Band gap
- Pb2Ge(SeO3)4: 4.1 eV
- Pr2Rh3Ge5: 0 eV
- Eu2MnGe2S6O: 2.34 eV
- Mn0.55Zn0.45GeN2: 2.6 eV
- PtGe2: 0 eV
- Cu2GeS3: 1.59 eV
- UCo2Ge2: 0 eV
- SrPt4Ge12: 0 eV
- Co2Ge3Te3: 0.77 eV
- Ag2In2GeSe6: 1.55 eV